Measured properties

compound	unit cell (lab-measured)
As4S4 (P21/c, realgar (alpha), monoclinic P2_1/n)	a = 9.32 Å, b = 13.55 Å, c = 6.59 Å
Cu25Ni25Hf16.67Ti16.67Zr16.67 (Pm-3m, B2 austenite, cubic)	a = 3.17 Å
WCl4 (C2/m)	a = 11.78 Å, b = 6.47 Å, c = 8.06 Å
GeSb4Te7 (P-3m1, powder, hexagonal layered 12-layer stack)	a = 4.24 Å, c = 23.8 Å